Values from experiment

[measured] AlPO4 (P3121): elastic constant C13 = 15 GPa
[measured] CaMg(CO3)2 (R-3): elastic constant C13 = 59 GPa